Experimental results

[lab-measured] NbP (I41md, tetragonal, 1.8 K): elastic constant C33 = 280 GPa